Band gap
- NbAgSe₂O₇: 3.12 eV
- Na₆ZnSe₄: 3.0 eV